LaPd2Ge2
Band-gap energy: 0 eV

BaGa2GeSe6
Band-gap energy: 2.22 eV

CsGeB3O7
Band-gap energy: 5.76 eV

YbAgGe
Band-gap energy: 0 eV

ScGe2
Band-gap energy: 0 eV

Pr2Rh3Ge5
Band-gap energy: 0 eV

Cu1.97Zn0.98Ge0.09Si0.93Se4
Band-gap energy: 2.04 eV

Eu2MnGe2S6O
Band-gap energy: 2.34 eV

AlGe2
Band-gap energy: 0 eV

Cu0.635Ga0.62Ge0.375S2
Band-gap energy: 2.29 eV